BaBiTe3 is a narrow-gap material whose bandgap is approximately 0.26 eV. The valence and conduction bands of Ge(BiTe2)2 are separated by about 0.2 eV. TeY has a bandgap of 0 eV. It is a metal. Cd0.908Zn0.092Te has a bandgap of about 1.56 eV. Sb1.97Cr0.03Te3 is a narrow-gap material with a bandgap of 0.17 eV. The bandgap of EuGa2Te4 is around 1.1 eV.